Measured properties

## KO2 (I4/mmm)
Measured results
unit cell: a = 4.033 Å, c = 6.699 Å, 18.16 Å³ per atom

## CeSc0.88Sb (I4/mmm, 300 K)
Measured results
unit cell: a = 4.454 Å, c = 16.51 Å

## LaCuO3 (R-3c)
Measured results
unit cell: a = 5.499 Å, c = 13.217 Å, 11.54 Å³ per atom

## CuH3C4IN (P-1, 294 K)
Measured results
unit cell: a = 4.311 Å, b = 7.751 Å, c = 9.098 Å

## CH3O2N4 (P-1, 150 K)
Measured results
unit cell: 10.32 Å³ per atom

## Re2(CO)10 (C2/c)
Measured results
unit cell: b = 7.119 Å

## KTbS2 (R-3m)
Measured results
unit cell: a = 4.052 Å

## AgH4C2SN2 (P-1, 293 K)
Measured results
unit cell: 12.22 Å³ per atom

## Ni(ReO4)2 (P-3m1, 295 K)
Measured results
unit cell: a = 5.672 Å

## Cr2H12C4N2O5F2 (P21/c, 294 K)
Measured results
unit cell: 9.20 Å³ per atom

## BaSnF4 (P4/nmm, powder, tetragonal ordered fluorite-type)
Measured results
unit cell: a = 4.354 Å

## Cs0.5Rb1.5SnCu3F12 (R-3, rhombohedral, Rb2SnCu3F12 type, hexagonal setting, 300 K)
Measured results
unit cell: a = 14.019 Å, c = 20.357 Å

## AlTlSe2 (I4/mcm)
Measured results
unit cell: a = 8.131 Å, c = 6.325 Å

## Ni3Sb4O6F6 (I-43m, 293 K)
Measured results
unit cell: a = 8.078 Å, 13.87 Å³ per atom

## CeB2Rh3 (P6/mmm)
Measured results
unit cell: a = 5.499 Å, c = 3.085 Å, 13.46 Å³ per atom

## FeReO4 (P42/mnm)
Measured results
unit cell: a = 4.663 Å, c = 2.927 Å

## YGa1.4Al0.6 (P6/mmm)
Measured results
unit cell: a = 4.25 Å, c = 4.07 Å

## C4H8N2O3 (P21, 90 K)
Measured results
unit cell: a = 5.062 Å, b = 6.7 Å, c = 8.054 Å

## FeS (P4/nmm, powder)
Measured results
unit cell: a = 3.682 Å, c = 5.03 Å

## ReH4NO4 (I41/a, 140 K)
Measured results
unit cell: a = 5.989 Å, c = 12.466 Å, 11.18 Å³ per atom

## Co2P (Pnma)
Measured results
unit cell: a = 5.67 Å, b = 3.52 Å, c = 6.638 Å, 11.04 Å³ per atom

## C23H32N2O4 (C2/c, 295 K)
Measured results
unit cell: a = 12.661 Å, b = 10.129 Å, c = 17.361 Å

## NbI5 (P21/c)
Measured results
unit cell: a = 10.58 Å, b = 6.58 Å, c = 13.88 Å

## Cs2PtBr6 (Fm-3m, powder)
Measured results
unit cell: a = 10.67 Å